Ag2CrO4 possesses a forbidden gap of 1.8 eV. CrBr3 (Eg = 1.48 eV) is a semiconductor. The forbidden gap of Cr3B4 is 0 eV, as it is metallic. What is the forbidden gap of Cr2B? It has none, as it is a metal. The valence and conduction bands of PrCrO3 are separated by 3.2 eV. What is the forbidden gap of Cr3Rh? It has none, as it is a metal. The forbidden gap of YCr6Ge6 is 0 eV, as it is metallic. LaCrGe3 is a metal, with no forbidden gap. With a forbidden gap of about 2.5 eV, CoCr2O4 is a semiconductor. For CrO3, the forbidden gap is 2.0 eV.